Laboratory data

K0.17Na0.83NbO3 (R3c, 5 K) | measured | unit cell a = 5.53 Å, c = 13.76 Å
Cu0.04PdTe2 (P-3m1, doped, CdI2 type, Cu intercalated, 300 K) | measured | unit cell a = 4.04 Å, c = 5.13 Å
Cu2Zn0.8Fe0.2SnS4 (I-42m) | measured | unit cell a = 5.43 Å, c = 10.86 Å
C8H6O4S2W (P-1, 100 K) | measured | unit cell a = 6.88 Å, b = 7.6 Å, c = 12.32 Å